The gap of Li2ZnSnS4 is about 2.87 eV.

What is the gap of Li0.6Ag0.4GaS2? It is 3.4 eV.

Consider LiFeP2O7, which has a gap of approximately 2.58 eV.

Li2PbGeS4 has a 2.41 eV gap.

How wide is the gap in LiVCuO4? It's approximately 2.15 eV.

Li2Ti6O13 has a 3.52 eV gap.